H4Pb3C4Br4O4 has a wider band gap (3.71 eV) than SiH0.8O0.1Cl0.1 (2.53 eV).

With a band gap of 3.1 eV, Ba1.8H2.6I is a wide-gap material.

The band gap in NH4H2PO4 amounts to 6.8 eV.

The valence and conduction bands of SrAlSiH are separated by 0.63 eV.

What is the band gap of lanthanum dihydride (LaH2)? It has none, as it is a metal.

E_g(C26H16) = 1.4 eV.

The accepted value for the band gap of yttrium(III) hydride is 2.45 eV.

The band gap of C4H19Cs19Hg7N4Se19 is 2.1 eV.

It takes 0.76 eV to lift an electron across the band gap of Ag6Ge10P12.